| Compound | Forbidden gap (eV) |
|---|---|
| Pu3S4 | 0.5 |
| PuS | 0.24 |
| PuRu2 | 0 |
| PuPt3 | 0 |
| PuBe13 | 0 |
| PuRh3 | 0 |
| Rb2PdC2 | 2.77 |
| Rb7Sb3Cl16 | 3.27 |
| Rb3Sb2Br9 | 2.48 |
| RbHg | 0 |